Experimental results

MgH8C4N2O6 (P21/c, 298 K) by measurement -> unit cell 10.53 Å³ per atom
BeAlSiHO5 (P21/c) by measurement -> unit cell 8.67 Å³ per atom
Bi (R-3m, 4 K) by measurement -> unit cell a = 4.533 Å, c = 11.797 Å, 34.99 Å³ per atom
YbSe (Fm-3m) by measurement -> unit cell a = 5.867 Å, 25.24 Å³ per atom
LiCaAlF6 (P-31c) by measurement -> unit cell a = 5.008 Å, c = 9.642 Å, 11.63 Å³ per atom
H9C2N2Cl (P21/c, 193 K) by measurement -> unit cell 9.59 Å³ per atom
Ba3GaAs3 (Pnma, 200 K) by measurement -> unit cell a = 13.359 Å
CdH3C5O5 (C2/c, 293 K) by measurement -> unit cell 10.29 Å³ per atom
ScMn6Ge6 (P6/mmm, powder, 300 K) by measurement -> unit cell a = 5.161 Å, c = 8.076 Å
H3C3BrN2 (P21/c, 200 K) by measurement -> unit cell 12.94 Å³ per atom
Rb2PbO3 (Pnma) by measurement -> unit cell a = 5.98 Å, b = 10.8 Å, c = 7.49 Å, 20.16 Å³ per atom
SrIrO3 (C2/c, monoclinically distorted 6H hexagonal BaTiO3 type) by measurement -> unit cell a = 5.604 Å, b = 9.618 Å, c = 14.17 Å